The band-gap energy is 1.49 eV for Ba2CoO2Ag2Se2, 1.6 eV for Ba2LaBiO6, 3.49 eV for NaBa4Ge3S10Cl, 3.3 eV for Ba2ZrTiO6, 4.46 eV for Ba2GdSbO6, 0 eV for BaRu4Sb12, 2.94 eV for Ba2In2O5, 1.77 eV for Ba3In2Cu2S2O5, 2.02 eV for Ba2As2S5 and 2.36 eV for BaTa2V2O11.